Take the bandgap of TbO₂ to be 2.0 eV.

Bi₂YO₄Cl is a semiconductor whose bandgap is around 2.5 eV.

UO₃ is a semiconductor with a bandgap of approximately 2.3 eV.

Consider Pu₂TeO₂, which has a bandgap of around 0.65 eV.